Going from RbGeBr3 to Li4CdGe2S7, the energy gap rises from 2.74 eV to 3.6 eV.

Another example is Gd2Ti2O7, with an energy gap of 3.5 eV.

Take the energy gap of Gd2MoO6 to be 3.28 eV.